For MnSiN2, $E_g$ = 3.5 eV.

Ir4Sc5Si10 is a metallic conductor, and has no forbidden gap.

Ce3Cl(SiS4)2 is a semiconductor. Its forbidden gap is 2.77 eV.

LaRuSi3 is a metal ($E_g$ = 0 eV).

Going from OsSi2 to MgSiP2, the forbidden gap rises from 1.4 eV to 2.03 eV.

ZrSi is metallic, so its forbidden gap is 0 eV.

Yb2AlSi2 is a metallic conductor, and has no forbidden gap.

SrSi6N8 possesses a forbidden gap of 3.6 eV.

Mg2Ge0.6Si0.4 is a semiconductor. Its forbidden gap is 0.75 eV.